KEuPSe₄ is characterized by a band gap of 1.88 eV.

The band gap of Na0.3K0.7Ag2PS4 is 2.89 eV.